How wide is the band gap in RbAgSe4? It's 1.58 eV.

The conduction band of K3AgSn3Se8 lies 1.8 eV above its valence band.

AgTlSe2 has a band gap of 0.72 eV.

$E_g$(Ag8GeTe6) = 0.43 eV.

Ag is metallic, so its band gap is 0 eV.

How wide is the band gap in AgZnPS4? It's 2.76 eV.